TlBiP2S6 is known to have an energy gap of 1.81 eV. Consider Cs2AgTlBr6, which has an energy gap of about 0.95 eV.